Experimental results

## KSb (P21/c, 298.15 K)
Measured results
formation enthalpy: -82.42 kJ/mol

## Ag3Sb (Pmm2, powder)
Measured results
formation enthalpy: 1.13 kJ/mol

## Li2TiO3 (C2/c, 298.15 K)
Measured results
formation enthalpy: -1671 kJ/mol

## GaSb (F-43m)
Measured results
formation enthalpy: -41.9 kJ/mol

## Ni2FeGe (Pm-3m)
Measured results
formation enthalpy: -103.2 kJ/mol

## NaNO2 (Imm2, 298 K)
Measured results
formation enthalpy: -359 kJ/mol

## Y2BaCuO5 (Pnma, orthorhombic Pnma, 298 K)
Measured results
formation enthalpy: -2660 kJ/mol

## ThC (Fm-3m, 298 K)
Measured results
formation enthalpy: -123.8 kJ/mol

## NaBF4 (Cmcm, 298 K)
Measured results
formation enthalpy: -1843 kJ/mol

## Li2MoO4 (R-3, 298.15 K)
Measured results
formation enthalpy: -1520 kJ/mol

## Cu27.5Ni27Sn45.5 (P63/mmc, 298 K)
Measured results
formation enthalpy: -1820 kJ/mol

## Yb2Pb (Pnma, 298 K)
Measured results
formation enthalpy: -174.6 kJ/mol

## AsS (C2/c, at 298 K, by fluorine bomb calorimetry)
Measured results
formation enthalpy: -33.6 kJ/mol

## NdB4 (P4/mbm, give or take 0.016, at 298 K)
Measured results
formation enthalpy: -266 kJ/mol

## PbSO4 (Pnma)
Measured results
formation enthalpy: -910 kJ/mol

## TbTe3 (Cmcm, powder, 298 K)
Measured results
formation enthalpy: -386.7 kJ/mol